Laboratory data

## In3S4 (Fd-3m, film): Slope of the cubic lattice constant of spinel In2S3 (In-deficient In3S4) with V content, per at.% V of all atoms, from 0 to about 6 at.%; negative means contraction, from an intercept of 10.761 Å
Experimental results
value: -0.0165 Å per at.% V